Ba3Ta2Se9 is known to have a bandgap of 1.6 eV.

Ta3PbS6 is a metal (Eg = 0 eV).

Y2Ta2O5N2 is a semiconductor with a bandgap of approximately 2.2 eV.

TaV2 has a bandgap of 0 eV. It is a metal.

Take the bandgap of YTaN2O to be 2.1 eV.

What is the bandgap of NiTa2? It has none, as it is a metal.